Band gap
- Te2I: 0.69 eV
- Co2Ge3Te3: 0.77 eV
- BeTe: 2.8 eV
- Cs2TeBr6: 2.2 eV